Some typical values of the forbidden gap are 0 eV for SrPtAs and 0 eV for SrAuSi3.